The band gap is 0.24 eV for Bi1.5Sb0.5Te1.7Se1.3 and 1.1 eV for Ca6Sb0.94Bi1.06N2.